Measured properties

By experiment, one obtains for V2Zn3O8 (Cmce, nanostructure, diffuse reflectance) a band gap of 2.9 eV.
Measurements on Na3Bi (P63/mmc, monolayer, monolayer (single triple layer), (001) oriented, scanning tunnelling spectroscopy, 5 K) yield a band gap of 0.4 eV.
Measurements on Eu4O4Se3 (P21/c, powder, diffuse reflectance) yield a band gap of 1.3 eV.
By experiment, one obtains for In0.098Ga0.902N (F-43m, film, absorption edge in photoluminescence excitation, 7 K) a band gap of 2.9 eV.